EuV2BiO8 is known to have a gap of 2.64 eV. Eu2Ga3Ir is a metal (E_g = 0 eV). EuZrS3 is a semiconductor. Its gap is about 1.09 eV. For Eu(CdP)2, E_g = 1.23 eV.